SrRu2As2 is a metal ($E_g$ = 0 eV). For SrRu4Sb12, the band gap is zero. URu2Al10 is a metal, with no band gap. It takes 0.25 eV to lift an electron across the band gap of Pr2Ru2O7.